The band gap is 1.9 eV for CsSn0.66Ge0.34Br3, 1.9 eV for Cs₂SnGeBr₆, 1.82 eV for Cs2Sn0.5Ti0.5Br6 and 2.62 eV for Cs₂SnI₂Cl₂.